Laboratory data

As measured, WSe2 (P63/mmc, roughly, from the exciton series in reflectance, on a single crystal) is found to have an exciton binding of 0.055 eV.